What is the band gap of GeSbBiTe4? It is 0.2 eV. For Ca2InSbO6, $E_g$ = 4.5 eV.